Band gap
- BaGe3: 0 eV
- MnGe: 0 eV
- CeNiGe3: 0 eV
- LaGe: 0 eV
- GeSe: 1.16 eV
- Pb0.94Ge0.06Se: 0.28 eV